UAgCu₄ is a metallic conductor, and has no band gap. UPd₂Ga has a band gap of 0 eV. It is a metal. UFe₄P₁₂ is characterized by a band gap of about 0.05 eV. Uranium digermanide (UGe₂) is a metallic conductor, and has no band gap. The band gap of UIr₃B₂ is 0 eV, as it is metallic. For UIr, the band gap is zero.